Experimental results

Measurements on LiCu2O2 (Pnma, roughly, along c, in the helicoidal magnetic state, below 23 K, by electrical polarisation measurements, on a single crystal) yield an electric polarisation of 0.0004 μC/cm². By experiment, one obtains for Nd2Ti2O7 (P21, along b, at room temperature) an electric polarisation of 9 μC/cm². Measurements on BaNiF4 (Cmc21, along c, by ferroelectric switching, on a single crystal) yield an electric polarisation of 6.7 μC/cm². Measurements on CoCr2O4 (Fd-3m, roughly, induced by the conical spin order below 26 K) yield an electric polarisation of 0.0002 μC/cm².